The band gap of Li3Sb (hexagonal) (1.0 eV) is narrower than that of Li4MgGe2S7 (4.12 eV).

How wide is the band gap in Li2BaSnS4? It's around 3.07 eV.

The band gap in LiAsSe2 amounts to approximately 1.06 eV.